It takes about 1.4 eV to lift an electron across the band gap of NaZrCuS3.

Zr0.8Ti0.2S3 is a semiconductor whose band gap is about 1.65 eV.